Band gap
- CuGa0.95In0.05S2: 2.41 eV
- Cu3V2O8: 2.0 eV